With a bandgap of 2.97 eV, NiWO₄ is a semiconductor.

For CeIn₂Ni₉, the bandgap is zero.

Ni₃N is a metallic conductor, and has no bandgap.

The bandgap of NiPSe₃ is around 1.2 eV.